| Crystal | Band gap (eV) |
|---|---|
| PbVO3Cl | 2.25 |
| Pb5(VO4)3Cl | 2.99 |
| perchlorate of potash | 6.0 |
| CsBa2SnS4Cl | 2.6 |